Band gap
- Cu0.88Ga0.815Ge0.17S2: 2.15 eV
- Cu(OH)Cl: 2.4 eV